How wide is the band gap in FeC2(SN)2? It's 3.2 eV.

The band gap of PbS0.5Se0.5 is approximately 0.33 eV.